compound, source, unit cell
"C9H6AuClN3PS3 (P-1, 100 K)", lab-measured, 14.03 Å³ per atom
"LiCu2Sn (P63/mmc, powder)", lab-measured, "a = 4.307 Å, c = 7.62 Å"
Ni4B3 (Pnma), lab-measured, "a = 11.954 Å, b = 2.982 Å, c = 6.568 Å, 8.36 Å³ per atom"
Fe3Si (Fm-3m), lab-measured, "a = 5.644 Å, 11.24 Å³ per atom"
"AgSbTe2 (P4/mmm, 293 K)", lab-measured, "a = 4.29 Å, c = 6.067 Å, 27.91 Å³ per atom"
Na3AlP2 (Ibam), lab-measured, "a = 6.773 Å, b = 13.194 Å, c = 6.077 Å, 22.63 Å³ per atom"
"Sn0.98B0.02O2 (P42/mnm, nanostructure)", lab-measured, a = 4.745 Å
Mn3RhSi (P213), lab-measured, a = 6.45 Å
Gd0.99Nd0.01ScO3 (Pnma), lab-measured, a = 5.746 Å
"CuGaSe2 (I-42d, 298 K)", lab-measured, "a = 5.596 Å, c = 11.004 Å"
CuGaTe2 (I-42d), lab-measured, "a = 5.99 Å, c = 11.91 Å"
"AsS2NF6 (C2/m, 293 K)", lab-measured, "a = 9.554 Å, b = 6.597 Å, c = 5.302 Å"
"SrTb2O4 (Pnma, powder, orthorhombic Pnam, Pnam setting, 0.5 K)", lab-measured, "a = 10.084 Å, b = 11.992 Å, c = 3.452 Å"
TiPt8 (I4/mmm), lab-measured, "a = 8.312 Å, c = 3.897 Å, 14.96 Å³ per atom"
"C4H5O5N3 (P21/c, 150 K)", lab-measured, 9.56 Å³ per atom
"NaCaVO4 (Cmcm, powder)", lab-measured, "a = 5.869 Å, b = 9.3 Å, c = 7.156 Å"
"BaSF (C2/m, 293 K)", lab-measured, 22.68 Å³ per atom
"Sr2CoAg2(SeO)2 (I4/mmm, powder, 298 K)", lab-measured, "a = 4.102 Å, c = 19.427 Å"
BiCuTeO (P4/nmm), lab-measured, "a = 4.041 Å, c = 9.524 Å"
"C4H5O2 (P-1, 100 K)", lab-measured, 8.81 Å³ per atom
YbCuAs2 (P4/nmm), lab-measured, a = 3.842 Å
Rb3CuO2 (P21/c), lab-measured, "a = 9.319 Å, b = 9.658 Å, c = 6.759 Å"
MnCo1.8Ir0.2Si (Fm-3m), lab-measured, a = 5.704 Å
"C4H6O4N3Cl (P21/c, 298 K)", lab-measured, 10.40 Å³ per atom
"Mn0.6Co0.4Sb2O4 (P42/mbc, 300 K)", lab-measured, "a = 8.619 Å, c = 5.967 Å"
"C16H12N2O8PtS4 (P-1, 173 K)", lab-measured, "a = 7.701 Å, b = 8.451 Å, c = 8.682 Å"
"LuCuSn (P63mc, powder)", lab-measured, "a = 4.464 Å, c = 7.09 Å"
"YFe2 (Fd-3m, powder, C15 cubic Laves phase, 300 K)", lab-measured, a = 7.357 Å
Th2NiB10 (Pbam), lab-measured, "a = 5.646 Å, b = 11.204 Å, c = 4.173 Å, 10.15 Å³ per atom"
"MgO (Fm-3m, 300 K)", lab-measured, "a = 4.213 Å, 9.35 Å³ per atom"
"Na2FeCuF7 (C2/c, 293 K)", lab-measured, 12.72 Å³ per atom
"Eu3In2P4 (Pnnm, 90 K)", lab-measured, "a = 6.699 Å, b = 16.097 Å, c = 4.271 Å, 25.59 Å³ per atom"